Experimental results

Q: What unit cell has been measured for Ca2FeReO6 (P21/c, powder)?
A: a = 5.402 Å, b = 5.525 Å.

Task: give the experimental result for Rb2LiNdB2O6 (Pbcm, 296 K).
Answer: unit cell a = 7.113 Å, b = 9.691 Å, c = 10.135 Å, 14.55 Å³ per atom

Task: give the experimental result for Ca4Cl6O (P63mc, 173 K).
Answer: unit cell a = 9.033 Å

Q: What unit cell has been measured for NaMgF3 (Pnma, 175 K)?
A: a = 5.483 Å, b = 7.647 Å, c = 5.342 Å, 11.20 Å³ per atom.